Values from experiment

- Mn2AlB2 (Cmmm, down to 5 K, by magnetisation and NMR, on single crystals): magnetic order (experimental) antiferromagnetic
- GdScO3 (Pnma, by magnetisation and heat capacity, on a single crystal, at low temperature): magnetic order (experimental) antiferromagnetic
- La2MnCoO6 (P21/c, collinear): magnetic order (experimental) ferromagnetic
- CoSiU (Pnma, from magnetic properties and specific heat): magnetic order (experimental) none
- FeGe2 (I4/mcm, C16 tetragonal): magnetic order (experimental) antiferromagnetic
- UCu2Si2 (I4/mmm, of the U moments, at 2 K, by magnetisation measurements, on a single crystal, for U): magnetic order (experimental) ferromagnetic
- CuCr2O4 (I41/amd, in a noncollinear pattern of Cu and Cr moments, at 11 K, by neutron diffraction, on a powder): magnetic order (experimental) ferrimagnetic
- CeSiI (P-3m1, incommensurate, with k near (0.28, 0, 0.19), at 1.6 K, by neutron diffraction, on a powder): magnetic order (experimental) antiferromagnetic
- Ce3Al (P21/m, collinear, with moments alternating along the Ce–Al chains, by neutron scattering, at low temperature): magnetic order (experimental) antiferromagnetic